TiS3 is characterized by a forbidden gap of 1.07 eV.

For TiSnO3, $E_g$ = 1.82 eV.

The forbidden gap in Sr2Ti0.6Mn0.4O4 amounts to approximately 1.8 eV.

It takes 3.0 eV to lift an electron across the forbidden gap of Pb2Ti4O9F2.

Cs2TiI6 is known to have a forbidden gap of around 1.02 eV.

Ti2Co has a forbidden gap of 0 eV. It is a metal.